The bandgap in In4Se3 amounts to 0.65 eV.

Ag2In2SiSe6's bandgap is around 1.68 eV.

InSb's bandgap is 0.17 eV.

Ga0.51In0.49P is characterized by a bandgap of 1.9 eV.